| Crystal | Bandgap (eV) |
|---|---|
| cadmium pyrotantalate (Cd₂Ta₂O₇) | 3.35 |
| SnTaS₂ | 0 |
| SbTa₃ | 0 |
| CuTaO₃ | 2.23 |
| Bi₂InTaO₇ | 2.81 |
| Ta₂Ge | 0 |
| K₃Ta₂S₁₁ | 2.21 |
| LiNb0.25Ta0.75O3 | 4.18 |
| Ta₃Be₂ | 0 |
| CaTa₄O₁₁ | 4.4 |